Consider SrLa2Ti3O10, which has an energy gap of 3.14 eV. Another example is K2Ti4O9, with an energy gap of approximately 3.54 eV. Li2Ti6O13 is characterized by an energy gap of around 3.52 eV. CdTiO3 has a 2.8 eV energy gap. TiH2 is a metallic conductor, and has no energy gap. Pb0.67La0.22TiO3 (Eg = 3.26 eV) is a wide-gap material.